Cs₂CdGe₃Se₈ possesses an energy gap of 2.49 eV.

CsCdCeSe₃ (E_g = 2.4 eV) is a semiconductor.

Cesium hexachloroplatinate (Cs₂PtCl₆)'s energy gap is 2.16 eV.

Cesium chloride is known to have an energy gap of 8.3 eV.

Caesium iodide (CsI) is characterized by an energy gap of 6.2 eV.

The accepted value for the energy gap of Cs₃BAs₂ is 1.8 eV.